| Crystal | $E_g$ (eV) |
|---|---|
| Mn2V2O7 | 1.75 |
| Bi2Ga4O9 | 2.75 |
| Lu0.5Er0.5VO4 | 3.68 |
| BaTa2V2O11 | 2.36 |
| BaNb2O6 | 3.77 |
| Co(IO3)2 | 3.7 |